Rb2Pd3Se4 (Fddd, powder) | measured | unit cell a = 11.08 Å
Ti7O13 (P-1) | measured | unit cell a = 5.54 Å
Li6.5Sn2 (Cmmm, 200 K) | measured | unit cell a = 9.82 Å, b = 13.83 Å, c = 4.72 Å
CaHgPb (P63/mmc) | measured | unit cell c = 7.37 Å
C9H7Br2NO3 (P-1, 293 K) | measured | unit cell 11.7 Å³ per atom
Li3TaO4 (Fm-3m) | measured | unit cell a = 4.21 Å
RbInS2 (C2/c, 153 K) | measured | unit cell a = 11.07 Å, b = 11.06 Å, c = 15.58 Å
CsMnBi (P4/nmm, powder, 295 K) | measured | unit cell c = 8.99 Å
NaTiFeO4 (Pnma) | measured | unit cell a = 9.17 Å, b = 2.96 Å, c = 10.74 Å
HfFeGe (P-62m, powder) | measured | unit cell c = 3.73 Å
C5H8ON6 (P-1, 98 K) | measured | unit cell 8.7 Å³ per atom
C25H18N4S2 (P-1, 200 K) | measured | unit cell 10.7 Å³ per atom
C3H5O3N2 (C2/c, 100 K) | measured | unit cell 9.6 Å³ per atom
C20H8N2S4 (P21/c, 173.1 K) | measured | unit cell b = 3.89 Å
AlB2 (P6/mmm, powder, 295 K) | measured | unit cell a = 3.01 Å, c = 3.25 Å
KMnSb (P4/nmm, powder, 11 K) | measured | unit cell c = 8.12 Å